Researchers measured EuCuSb (P63/mmc, along c, from the magnetic susceptibility, on a single crystal) and found that its Curie-Weiss temperature is 4 K.
When Li2VSiO5 (P4/nmm, give or take 1, from the magnetic susceptibility) is measured, the Curie-Weiss temperature is -8.2 K.
Researchers measured AgF2O6S2 (P21/c) and found that its Curie-Weiss temperature is 34.1 K.
Researchers measured La2LiO6Re (P21/c) and found that its Curie-Weiss temperature is -204 K.
Researchers measured EuSnP (P4/nmm, in a field perpendicular to c, by magnetic susceptibility, on a single crystal) and found that its Curie-Weiss temperature is 18.9 K.
Researchers measured EuZn2Sb2 (P-3m1, in the basal plane, from the magnetic susceptibility, on a single crystal) and found that its Curie-Weiss temperature is 8.2 K.
Researchers measured MnCuSb (F-43m, from the magnetic susceptibility, on a single crystal) and found that its Curie-Weiss temperature is -160 K.
Researchers measured Gd3Ga5O12 (Ia-3d) and found that its Curie-Weiss temperature is -2.3 K.
When BaMo(PO4)2 (C2/m, give or take 11, from the magnetic susceptibility, on a polycrystal) is measured, the Curie-Weiss temperature is -111 K.
When EuNiGe3 (I4mm, by a Curie–Weiss fit, on a polycrystal, for Eu) is measured, the Curie-Weiss temperature is 5.3 K.
Researchers measured TbRh3B (Pm-3m, from the magnetic susceptibility, on a polycrystal, for Tb) and found that its Curie-Weiss temperature is 5 K.
When LiFePO4 (Pnma, give or take 15, a mean over directions, from the magnetic susceptibility, on a single crystal) is measured, the Curie-Weiss temperature is -78 K.